Ba5(BO3)3F is known to have a bandgap of approximately 5.3 eV.

SrCrO4's bandgap is 2.44 eV.